Experimental results

When YbTe (Fm-3m, powder) is measured, the bulk modulus is 46 GPa. Researchers measured Ir4B5 (C2/m, powder) and found that its bulk modulus is 280 GPa.